Reported measurements

- TiSi2 (Fddd, 295 K): resistivity (experimental) 17 μΩ cm